| Compound | Eg (eV) |
|---|---|
| SrTiN2 | 1.63 |
| strontium titanium trioxide (SrTiO3) | 3.2 |
| CaLa2Ti3O10 | 3.4 |
| Rb3Ti3P5O20 | 3.54 |
| Ti2Rh | 0 |
| gadolinium titanate | 3.5 |
| TiNi2Sn | 0 |
| TiO2 (rutile) | 3.0 |
| MgTi2(PO5)2 | 3.37 |
| La5Ti2CuS5O7 | 1.9 |